| Crystal | Eg (eV) |
|---|---|
| Bi₃Te | 0 |
| Li₂GeTeO₆ | 4.65 |
| In8S2.82Te12.18 | 1.12 |
| Ga2Se0.3Te2.7 | 1.15 |
| CuTe₂Cl | 1.2 |
| CuTeI | 1.4 |